Mg3Sb1.1Bi0.9 (Eg = 0.24 eV) is a narrow-gap material.

Eg(Bi₁₂SnO₂₀) = 2.86 eV.